Table 9. Gap of some solids
Material	E_g (eV)
LaFS0.11Se0.89	2.23
Pb4SeBr6	1.6
EuCdGeSe4	2.25
Sr3Sc2Cu2Se2O5	2.9
Hg3AsSe4I	2.13
germanium(IV) selenide (GeSe2)	2.5